The band gap of manganese aluminum germanide is 0 eV, as it is metallic.

What is the band gap of Li0.2Zn0.8Ge1.2Ga0.8N3? It is approximately 3.16 eV.

CuGe₂Hf is a metallic conductor, and has no band gap.

Iron digermanide (FeGe₂) is a metallic conductor, and has no band gap.

The conduction band of CZGeSe (Cu₂ZnGeSe₄) lies 1.63 eV above its valence band.

For Ge₁₀Rh₄Y₅, the band gap is zero.

The band gap of ZnEuGeS₄ is about 2.26 eV.

For barium digermanide (BaGe₂), E_g = 1.0 eV.

Mn₅Ge₃ is a metal, with no band gap.

CsBiGeS₄ is known to have a band gap of 2.28 eV.